Measurements on CdO (Fm-3m, film, optical absorption) yield a smallest direct gap of 2.1 eV.